The valence and conduction bands of TlS are separated by 0.9 eV.

What is the bandgap of InTl? It has none, as it is a metal.

For TlS2, E_g = 1.4 eV.

The conduction band of Tl6SeI4 lies about 1.86 eV above its valence band.

La3Tl has no bandgap: it is a metal.

CaTl3 has a bandgap of 0 eV. It is a metal.

In0.75Tl0.25 is a metal (E_g = 0 eV).

TlFeSe2 is known to have a bandgap of 0.68 eV.

For TlHgCl3, E_g = 2.74 eV.

Tl2Hg3S4 is a semiconductor. Its bandgap is about 2.05 eV.